compound & method & saturation moment per atom [μB] \\
\hline
AlFe2Mn (Fm-3m) & experiment & 0.295 \\
MnNiSb (F-43m, polycrystal, 5 K) & experiment & 1.34 \\
EuMoO3 (Pm-3m, film, perovskite) & experiment & 1.36 \\
Cu0.5Fe2.5O4 (Fd-3m, 10 K) & experiment & 0.7 \\
Co1.1MnGa1.9 (Fm-3m, 5 K) & experiment & 0.175 \\
Mn0.58Fe0.3867Ga0.3333 (P63/mmc, 5 K) & experiment & 0.8077 \\
Fe0.6Ni0.4 (Fm-3m, 5 K) & experiment & 1.673 \\
HoCoC2 (Amm2, 2 K) & experiment & 1.775 \\
Mn5Si0.7P0.3B2 (I4/mcm, 5 K) & experiment & 0.7438 \\
ZrMnP (Pnma, orthorhombic TiNiSi-type, 50 K) & experiment & 0.6333 \\
Fe3P (I-4) & experiment & 1.381 \\
MnCoVGa (Fm-3m, 5 K) & experiment & 0.0925 \\
NaYbSe2 (R-3m, in the basal plane, 0.47 K) & experiment & 0.375 \\
TbCo4Al (P6/mmm, 4 K) & experiment & 0.6833 \\
GdNi4Ga (P6/mmm, powder, hexagonal CaCu5 type, 2 K) & experiment & 1.208 \\
Fe0.904Mn0.096Al0.5B (Cmmm, 2 K) & experiment & 0.472 \\